Table 2. Energy gap of some solids
Material	Eg (eV)
Y3Ru4Ge13	0
YAG (Y3Al5O12)	6.5
Ge5Ir3Y2	0
Al2Y	0
AgYSiS4	3.18
Ir2Y3	0
CsYSiS4	3.8
Y2AlGe3	0
MgY2S4	2.38
Y4GaSbS9	2.06